formula & method & unit cell \\
\hline
C14H30Cl2N4O8 (P1, 298 K) & experiment & a = 6.733 Å, b = 8.652 Å, c = 8.876 Å \\
ScP (Fm-3m) & experiment & a = 5.312 Å \\
C2SN2 (Pbca) & experiment & a = 6.87 Å, b = 12.84 Å, c = 8.56 Å, 18.88 Å³ per atom \\
CuAsSe (Pbcn) & experiment & a = 11.75 Å, b = 6.79 Å, c = 19.21 Å, 21.29 Å³ per atom \\
Nb2CS2 (R-3m) & experiment & a = 3.274 Å, c = 25.465 Å, 15.76 Å³ per atom \\
LuNi4Sn (F-43m) & experiment & a = 6.981 Å, 14.18 Å³ per atom \\
Li2Ni2Mo3O12 (Pnma, ceramic, Pmcn setting) & experiment & a = 10.412 Å, b = 17.496 Å, c = 5.078 Å \\
Sc0.88V0.12N0.86O0.14 (Fm-3m, in the basal plane) & experiment & a = 4.454 Å \\
H3C4BrN2 (P21/c, 193 K) & experiment & 12.61 Å³ per atom \\
Cu2ZrS3 (P31c) & experiment & a = 6.475 Å, c = 12.164 Å \\
Nd2Ir2O7 (Fd-3m, powder, 295 K) & experiment & a = 10.377 Å \\
Eu2VFeO6 (Pnma) & experiment & a = 5.609 Å, b = 7.673 Å, c = 5.373 Å \\
CsU2P3O12 (P21/c, 100 K) & experiment & 16.63 Å³ per atom \\
EuPdIn (Pnma) & experiment & a = 7.483 Å, b = 4.472 Å, c = 8.535 Å \\
BaSeO4 (Pnma) & experiment & a = 9.034 Å, b = 5.645 Å, c = 7.364 Å, 15.65 Å³ per atom \\
C16H8F4I2N2O2 (P-1, 90 K) & experiment & a = 4.228 Å, b = 8.009 Å, c = 13.569 Å \\